Sr₂ZnMoO₆ is a semiconductor whose band gap is 2.7 eV.

TmMo₆S₈ has no band gap: it is a metal.

In₂Mo₆Te₆ is a metal, with no band gap.

Na₂MoO₄ possesses a band gap of around 4.57 eV.